K2Ag2GeSe4 has a bandgap of about 2.0 eV.

AgBiSe2 is known to have a bandgap of about 0.6 eV.